Sr₃Ge₂O₄Se₃ is a semiconductor with a gap of about 2.96 eV. Sr₂Co(BO₃)₂ has a wider gap (3.5 eV) than Ba0.4Sr0.6Nb2O6 (3.35 eV). Sr(ZnSb)₂ is known to have a gap of around 0.27 eV. Strontium titanium trioxide is a wide-gap material with a gap of 3.2 eV. Sr₂TiO₃F₂ is a wide-gap material with a gap of 3.36 eV.